Ca5As2(NH)2's band gap is 2.01 eV. NbAs2 is a metallic conductor, and has no band gap. It takes around 1.87 eV to lift an electron across the band gap of NaAsSe2. The valence and conduction bands of CuPbAsS3 are separated by approximately 1.33 eV.